Laboratory data

BAs (F-43m, at 778 nm) was studied experimentally, and its refractive index equals 3.02.

As measured, Al2O3 (R-3c, at 590 nm, along c) is found to have a refractive index of 1.76.

As measured, Ba2Ti(SiO4)2 (P4bm, at 852.11 nm, along c) is found to have a refractive index of 1.7566.

As measured, KIO3 (P1, at 589.3 nm, least principal value) is found to have a refractive index of 1.6967.

As measured, SrSiO3 (C2/c, at 656 nm, greatest principal value) is found to have a refractive index of 1.634.

As measured, Na2SeO4 (Fddd, powder, at 589 nm, middle principal value) is found to have a refractive index of 1.52.

As measured, Cd(NH3)2Cl2 (Cmm2, at 589 nm, greatest principal value) is found to have a refractive index of 1.705.

KBr (Fm-3m, powder, at 589 nm) was studied experimentally, and its refractive index equals 1.559.